| compound | value [Å per unit mole fraction of AgIn5S8], measured |
|---|---|
| In2FeS4 (Fd-3m): Linear (Vegard) increase of the cubic lattice constant per unit mole fraction of AgIn5S8 in FeIn2S4-AgIn5S8 spinel solid solutions, over the whole range from FeIn2S4 (10.612 Å) to AgIn5S8; positive means expansion. Ag enters with extra In for charge balance, one Ag and one In replacing two Fe | 0.215 |